The valence and conduction bands of Ru2Si3 (orthorhombic) are separated by around 1.08 eV. The band gap of CeSi2 is 0 eV, as it is metallic.